Antimony sulphoiodide is a semiconductor whose band gap is 1.84 eV.

Ag₂BaSiS₄ has a band gap of approximately 2.2 eV.

Barium zirconium trisulfide (BaZrS₃) is known to have a band gap of around 1.81 eV.

The valence and conduction bands of Na₆ZnS₄ are separated by 3.47 eV.

For Tl₄GeS₄, $E_g$ = 2.1 eV.

Cd₄SiS₆ ($E_g$ = 2.75 eV) is a semiconductor.